{"formula": "MgH30C2S2O18 (R-3)", "source": "experimental", "unit cell": "a = 9.27 Å, c = 21.13 Å, 9.9 Å³ per atom"}
{"formula": "LiSbO3 (Pnna)", "source": "experimental", "unit cell": "a = 5.18 Å, b = 4.9 Å, c = 8.49 Å, 10.8 Å³ per atom"}
{"formula": "C9H8BF4N2 (P-1, 180 K)", "source": "experimental", "unit cell": "10.1 Å³ per atom"}
{"formula": "Mg1.28Ni0.72SiO4 (Pnma, 295 K)", "source": "experimental", "unit cell": "b = 5.95 Å"}